The bandgap of Na3InP2 (1.37 eV) is narrower than that of NaRhO2 (1.8 eV). Na2Ga2SnS6 possesses a bandgap of about 2.29 eV. Ba3NaN is a metallic conductor, and has no bandgap.